Consider GaAs0.25Sb0.75, which has a band gap of 0.68 eV. The band gap is 4.7 eV in Ca2GdSbO6, against 1.92 eV in Ba2InSbSe5. The conduction band of TmNiSb lies about 0.26 eV above its valence band.